Li2CdSnS4
Band gap: 3.26 eV

Tl2Sn(AsS3)2
Band gap: 1.68 eV

Sc2S3
Band gap: 2.8 eV

Er2S3
Band gap: 2.58 eV